It takes about 3.52 eV to lift an electron across the band gap of strontium orthotitanate.

PrTi2Al20 is a metal, with no band gap.